The bandgap in Ba₂SrSc₂Cu₂S₂O₅ amounts to about 3.12 eV.

How wide is the bandgap in GaAs0.5Sb0.5? It's about 0.81 eV.